The valence and conduction bands of Ce₃Sb₄Au₃ are separated by around 0.07 eV. Take the bandgap of AgSbO₃ (ilmenite) to be 2.4 eV. InSb₂Se₄Br's bandgap is 1.35 eV. The bandgap of Nb₃Sb is 0 eV, as it is metallic. E_g(TaFeSb) = 0.53 eV. Cu₂Sb is metallic, so its bandgap is 0 eV. It takes about 0.1 eV to lift an electron across the bandgap of PtSb₂. The bandgap of Ca6Sb0.94Bi1.06N2 is 1.1 eV. Ce₄Sb₃ has a bandgap of 0 eV. It is a metal. For InAs0.4Sb0.6, the bandgap is 0.1 eV.